Table 2. Band gap of some solids
Material	Eg (eV)
FeTa3S6	0
FeAs	0
In2FeS4	1.38
AgFeSe2	0.23
LuFe2O4	0.5
Ta7Fe3B8	0
NdFeO3	2.06
FeSe2	0.9
HoFeO3	2.07
PrFe4As12	0